The band gap in barium divanadate (Ba2V2O7) amounts to about 3.09 eV. It takes 2.38 eV to lift an electron across the band gap of Ba2SnS5. Another example is Ba2ThCu2S5, with a band gap of around 1.86 eV. BaFe4As12 is a metallic conductor, and has no band gap. The valence and conduction bands of barium nickel tungstate are separated by approximately 3.2 eV. Ba5(BO3)3F is characterized by a band gap of 5.3 eV.